The band gap is 0 eV for IrLaSi2, 0.15 eV for BaIrO3, 0.4 eV for IrAsSb, 0 eV for Ir2Th, 0 eV for Ti3Ir, 0 eV for IrW3, 0 eV for IrNb, 0 eV for Ir3Y, 0.3 eV for Sr2CeIrO6 and 1.1 eV for IrP2.